compound	mean surface energy (experimental) [J/m²]
Na (Im-3m, estimated from the liquid's surface energy at the melting point)	0.234